Laboratory data

| formula | value [eV], experimental |
|---|---|
| GaN (P63mc, film, (10-10) face): Upward band bending at the clean, bare (10-10) surface of thick n-type wurtzite GaN (about 5e16 electrons per cm3): the band edges lie 0.6 eV higher at the surface than in the interior, relative to the Fermi level (positive means upward, with electron depletion) | 0.6 |
| CdTe (F-43m): Acceptor level of P on the Te site in CdTe, height above the valence band maximum, about 0.05 eV, from the temperature slope of the electrical conductivity | 0.05 |
| ZnO (P63mc, film): Energy of the localized level of S replacing O in ZnO, measured upward from the ZnO valence-band maximum, in O-rich ZnO1-xSx | 0.3 |
| Sb2S3 (Pnma, orthorhombic stibnite-type alloy): optical gap bowing over x = 0 to 1 in Sb2(S1-xSex)3 | 0.118 |
| NaI (Fm-3m): Migration enthalpy of the Na (cation) vacancy in NaI: the barrier for one vacancy jump, positive uphill | 0.47 |
| WS2 (P63/mmc, film, 1 layer): Energy of the in-gap state of an isolated V atom on a W site in monolayer WS2 (about 0.15% V), measured upward from the valence band maximum | 0.35 |
| GaP (F-43m): Depth of the acceptor level (V3+/V2+, charge 0/-) of dilute vanadium on the Ga site in GaP, measured downward from the conduction-band minimum (positive means inside the gap: Ec - 0.58 eV) | 0.58 |
| GaSe (P63/mmc): Donor level in Cd-doped GaSe, as its depth below the conduction-band bottom (positive = inside the gap), from the 1.62 eV donor-to-acceptor emission that appears with Cd doping; the donor is not identified as Cd on a Ga site | 0.37 |
| Li (Im-3m): Migration enthalpy of a Li vacancy in lithium metal (barrier for one hop, positive = energy cost), from stage III resistivity recovery near 16.5 K after electron irradiation | 0.038 |
| TiO2 (I41/amd, powder): Approximate optical band gap of anatase with 2.8% to 10.6% Ti vacancies; the same as for the vacancy-free reference, so no shift was resolved | 3.1 |
| CdTe (F-43m): Arrhenius activation energy for diffusion of indium in CdTe held at Te saturation, between about 400 and 850 C | 1.15 |
| TlPbI3 (Cmcm): Photon energy of the lower of two low-temperature cathodoluminescence peaks from deep traps in as-grown TlPbI3, well below the 2.17 eV absorption gap of the same crystal; the authors suggest vacancy-type defects but do not identify which | 1.45 |
| UO2 (Fm-3m): Formation energy of one uranium Frenkel pair (one U vacancy plus one U interstitial) in UO2; positive means it costs energy; ±0.5 eV; Matzke's 1987 recommended estimate from experimental data | 9.5 |
| LiInSe2 (Pna21): Hole-trap level above the valence-band maximum (Ev + 0.30 ± 0.05 eV), tentatively assigned to the (0/−) acceptor transition of the Li-on-In antisite | 0.3 |
| WS2 (R3m, nanostructure, 1 layer, 295 K): Bowing parameter b of the room-temperature A-exciton photoluminescence energy of monolayer Mo(1-x)W(x)S2 over x = 0 to 1, in E = (1-x)E(MoS2) + xE(WS2) - b x(1-x); positive b means the alloy lies below the straight line between the end members | 0.17 |
| Si3N4 (P31c, nanostructure): Photon energy of the lower of two optical absorptions in heavily Al-doped Si3N4 nanobelts (Al amount not stated), ascribed to Al-induced defects; undoped Si3N4 absorbs at 5.0 eV instead | 2.5 |